Barium divanadate (Ba₂V₂O₇) (E_g = 3.09 eV) is a wide-gap material.

The accepted value for the band gap of Sn₃PO₅F is 3.62 eV.